Reported measurements

composition	cohesive energy (experimental) [eV per atom]
C (Fd-3m, with the zero-point energy taken out)	7.5
Ir (Fm-3m, with the zero-point energy taken out)	7